Laboratory data

## GdRh3B (Pm-3m, polycrystal)
Experimental results
Vickers hardness: 6.8 GPa

## Cu3Se2 (P-421m, load 0.98 N)
Experimental results
Vickers hardness: 0.863 GPa

## Fe0.97Sb1.99As0.02O4 (P42/mbc, load 0.098 N)
Experimental results
Vickers hardness: 2.73 GPa

## Pb0.01Bi0.29Sb1.7Te3 (R-3m, 99.87% dense, load 49.03 N)
Experimental results
Vickers hardness: 0.78 GPa

## CuSbS2 (Pnma, load 0.98 N)
Experimental results
Vickers hardness: 2.78 GPa

## TiB2 (P6/mmm, load 0.29 N)
Experimental results
Vickers hardness: 33 GPa

## FeCr2S4 (Fd-3m, load 0.98 N)
Experimental results
Vickers hardness: 2.55 GPa

## PuNi (Cmcm, polycrystal, load 0.245 N)
Experimental results
Vickers hardness: 2.45 GPa

## ZrB12 (Fm-3m)
Experimental results
Vickers hardness: 27 GPa

## Th (Fm-3m, polycrystal, load 98.07 N)
Experimental results
Vickers hardness: 0.49 GPa

## EuSmCuS3 (Pnma, polycrystal, load 0.196 N)
Experimental results
Vickers hardness: 2.38 GPa

## ScB2 (P6/mmm, load 1.96 N)
Experimental results
Vickers hardness: 17.5 GPa